BN (hexagonal) is an insulator with a band gap of approximately 5.96 eV.

CePt3B has no band gap: it is a metal.

MgAlB4 has no band gap: it is a metal.

B2Ir3Th has a band gap of 0 eV. It is a metal.

TaB2 is metallic, so its band gap is 0 eV.

LuNi2B2C is a metallic conductor, and has no band gap.

The band gap of YPt2B2C is 0 eV, as it is metallic.

Take the band gap of CsGeB3O7 to be around 5.76 eV.

For AuSn, the band gap is zero.

For Tl2Au4S3, E_g = 1.63 eV.